formula	value (measured) [1e-4 cm2/(s kbar)]
SiO2 (P3121, in the basal plane, 313 K): Slope of the thermal diffusivity (not conductivity) of alpha-quartz perpendicular to the c axis with quasi-hydrostatic pressure (not biaxial strain), at 40 °C, up to 30 kbar, from 0.031 cm2/s at zero pressure; positive means the diffusivity rises under compression	5.3